| compound | unit cell, experimental |
|---|---|
| Eu(FeAs)2 (I4/mmm, 295 K) | a = 3.92 Å, c = 12.11 Å |
| Sr2Cu(PO4)2 (C2/m) | a = 11.51 Å, b = 5.07 Å, c = 6.57 Å |
| Ir0.67Pt0.33 (Fm-3m, fcc solid solution, 300 K) | a = 3.87 Å |
| SmVO3 (Pm-3m) | a = 3.89 Å, 11.8 Å³ per atom |